Measured properties

As measured, Gd2CoSi2 (C2/m) is found to have a unit cell of a = 10.561 Å, b = 4.162 Å, c = 10.077 Å. As measured, C4H4ON2S (P-1, 100 K) is found to have a unit cell of 10.69 Å³ per atom. NbNi2Sn (Fm-3m) was studied experimentally, and its unit cell equals a = 6.179 Å, 14.74 Å³ per atom. As measured, BaMn(CO3)2 (R-3m, powder) is found to have a unit cell of a = 5.084 Å, c = 17.287 Å.